Ba₂Ti₂Fe₂As₄O
Energy gap: 0 eV

Sr0.95Ti0.95Cu0.05O3
Energy gap: 3.27 eV

Na₂Ta₄O₁₁
Energy gap: 4.3 eV

titanium(III) oxychloride
Energy gap: 1.8 eV

Ca₂Sb₂O₂S₃
Energy gap: 2.36 eV

Pr0.5Sr0.5MnO3
Energy gap: 0.3 eV